Reported measurements

SnO2 (P42/mnm): Linear compressibility along c at zero pressure, -(1/c) dc/dP (positive: c shrinks under hydrostatic pressure) by measurement -> value 0.99 1e-4 1/kbar